Zr3Sn has a band gap of 0 eV. It is a metal.

The band gap in Zr3N4 (I-43d) amounts to about 1.6 eV.

With a band gap of 1.75 eV, Zr2.86N3.52O0.48 is a semiconductor.

Another example is ZrGeTe4, with a band gap of 0.5 eV.

Zr3Bi is a metallic conductor, and has no band gap.

For ZrTe3, the band gap is zero.

The band gap in CsCuZrS3 amounts to approximately 1.42 eV.

Os2Zr is a metal ($E_g$ = 0 eV).

ZrSi2 is a metallic conductor, and has no band gap.

The band gap of GeZr3 is 0 eV, as it is metallic.